Forbidden gap
- Cs2InP2S7: 3.24 eV
- CsAgCdS2: 2.42 eV